UPt₂Sn is a metal (Eg = 0 eV).

Thulium vanadate (TmVO₄) is known to have a bandgap of approximately 3.7 eV.